{"formula": "LiF (Fm-3m, (100) face, 77 K): Surface energy of the bare LiF (100) face: energy cost per unit area of new surface made by cleaving a bulk crystal (thick-film limit) at -196 °C", "source": "measured", "value [erg/cm2]": 340}